Table 3. Band gap of some solids
Material	Eg (eV)
As₃W₂	0
AsP	0.23
NaAsSe₂	1.87
K₇TaAs₄	1.8
RbEr₂AsS₇	2.42
Ag₃AsO₄	1.55